Bandgap
- Hf₃Fe(CuS₄)₂: 0.22 eV
- Ce₃Br(SiS₄)₂: 2.82 eV
- Zn₂In₂S₅: 2.62 eV
- NaSn0.5Fe0.5S2: 1.5 eV
- TaS₃: 0.14 eV
- NaZrCuS₃: 1.4 eV
- MoWS₄: 1.4 eV
- Sr₂SnS₅: 2.38 eV
- Li₂SrSiS₄: 3.94 eV
- AgTlS₂: 1.1 eV